CoTiO3's gap is 2.25 eV.

The conduction band of Sr0.95Ti0.95Cu0.05O3 lies 3.27 eV above its valence band.

The accepted value for the gap of YTiO3 is 1.0 eV.

With a gap of 3.65 eV, Li2Nd2Ti3O10 is a wide-gap material.

Ti3S is metallic, so its gap is 0 eV.

How wide is the gap in Ca0.98Mg0.02TiO3? It's around 3.44 eV.

RuTi is a metal (Eg = 0 eV).

Fe2TiO4 is known to have a gap of 2.12 eV.

The gap of TiN is 0 eV, as it is metallic.

La2TiZnO6 is a wide-gap material with a gap of 3.9 eV.